| Crystal | Band gap (eV) |
|---|---|
| MgSiO₃ | 8.8 |
| CuNb₂O₆ | 1.9 |
| Ca₆SiGeO₂ | 0.84 |
| AgIO₃ | 3.4 |
| Bi₁₂SiO₂₀ | 3.25 |
| CsTe₂O₆ | 1.36 |
| SiHO0.14 | 2.47 |
| BaZr0.5Sn0.5O3 | 4.2 |
| Ti0.9375V0.0625O2 | 2.91 |
| Ga1.8In0.2O3 | 4.36 |